The forbidden gap of Ti0.77Ge0.23O2 is around 3.03 eV.

Ge3Rh5 is a metal (E_g = 0 eV).

What is the forbidden gap of YbCuGe? It has none, as it is a metal.

BaHgGeSe4 has a forbidden gap of 2.49 eV.